Pb2Nb2Se4O15 has a 3.15 eV band gap.

Rubidium lanthanum tantalate is characterized by a band gap of 3.88 eV.

Europium monoxide (EuO) possesses a band gap of about 1.12 eV.

Take the band gap of lithium metagermanate (Li2GeO3) to be 6.0 eV.

The conduction band of Cu3NaSn2O6 lies approximately 2.2 eV above its valence band.

The accepted value for the band gap of KTa0.5Nb0.5O3 is approximately 3.6 eV.

With a band gap of 1.89 eV, La4Se3O4 is a semiconductor.

Rb2Cd(SeO3)2 exhibits a band gap of 4.75 eV.

The band gap in argentous oxide (Ag2O) amounts to approximately 1.2 eV.

NaBiMo1.5W0.5O8 exhibits a band gap of around 3.13 eV.